Q: What unit cell has been measured for Sr2RuO4 (I4/mmm, powder, 300 K)?
A: a = 3.87 Å, c = 12.73 Å.

Task: give the experimental result for Nd2Ti2O7 (P21).
Answer: unit cell a = 7.67 Å, b = 5.46 Å, c = 12.99 Å

Task: give the experimental result for ScAs (Fm-3m, powder, rock salt (NaCl-type), 300 K).
Answer: unit cell a = 5.46 Å

Q: What unit cell has been measured for KMnF4 (P21/c, powder, 19.1 K)?
A: a = 5.74 Å.